compound, source, value [A^3 per formula unit]
"LaAlO3 (R-3c, powder, 298 K): Cell volume per formula unit of LaAlO3 with 2% of La replaced by Pb, at 298 K (absolute value, not a change; pseudocubic rhombohedral cell with edge 3.7913 A and angle 90.086 degrees)", experimental, 54.497
"YVO4 (I41/amd, powder): Volume per formula unit with Sc on 20% of the Y sites, in YVO4 that also has 2% Bi (down from 79.9 A^3 without Sc)", experimental, 78.2
"YVO4 (I41/amd, powder): Volume per formula unit with Sc on 90% of the Y sites, in YVO4 that also has 2% Bi (down from 79.9 A^3 without Sc)", experimental, 71.5
"NbN (P-6m2, powder): Volume per formula unit of NbN in the NiAs-type structure (anti-NiAs δ' phase, P63/mmc); it is larger than the 20.91 Å^3 measured for WC-type NbN", experimental, 21.11